YV₂Al₂₀ is a metal, with no gap. What is the gap of IrV₂? It has none, as it is a metal. Ti0.993V0.007O2 has a 3.18 eV gap. V₃Ge has a gap of 0 eV. It is a metal.